formula & method & unit cell \\
\hline
C8H10NO3 (P-1, 293 K) & experiment & 9.45 Å³ per atom \\
Ni0.135Pt0.865 (Fm-3m) & experiment & a = 3.887 Å \\
Fe0.2Co0.8B (Pnma) & experiment & a = 5.318 Å, b = 3.017 Å, c = 3.979 Å \\
C5H10O3N2 (P212121, 295 K) & experiment & a = 7.53 Å, b = 9.511 Å, c = 9.685 Å, 8.67 Å³ per atom \\
GdBPd3 (Pm-3m) & experiment & a = 4.146 Å, 14.25 Å³ per atom \\
Ag0.938Pd0.062 (Fm-3m, 250 nm) & experiment & a = 4.078 Å \\
RbTh2Se6 (Immm, 173 K) & experiment & a = 4.203 Å, b = 5.635 Å, c = 22.471 Å \\
AlSeCl7 (P1) & experiment & 28.02 Å³ per atom \\
Ca7GeN6 (Pbcn, 200 K) & experiment & a = 10.826 Å, b = 6.194 Å, c = 13.121 Å, 15.71 Å³ per atom \\
Yb5Al17Fe4Si6 (P4/mmm, 296 K) & experiment & a = 11.433 Å, c = 4.04 Å, 16.50 Å³ per atom \\
Hg2H18C3I7N9 (C2/c, 298 K) & experiment & 17.14 Å³ per atom \\
C12H6F3OS (Cmce, 293 K) & experiment & a = 6.844 Å, b = 22.211 Å, c = 13.877 Å, 11.46 Å³ per atom \\
BH2C2NF4 (P21, 173 K) & experiment & 11.65 Å³ per atom \\
TiRu (Pm-3m) & experiment & a = 3.067 Å, 14.42 Å³ per atom \\
EuLuCuSe3 (Cmcm, powder) & experiment & a = 4.043 Å, b = 13.369 Å, c = 10.395 Å \\
NdH3CSO7 (P41, 293 K) & experiment & a = 6.971 Å, c = 11.692 Å, 10.93 Å³ per atom \\